Reported measurements

TiPd (Pmma, polycrystal): Martensite start temperature (cubic B2 to orthorhombic B19, on cooling) of TiPd with 20% of the Ti replaced by Zr (10 at% Zr), lowered from 510 degC in undoped TiPd by measurement -> value 322 degC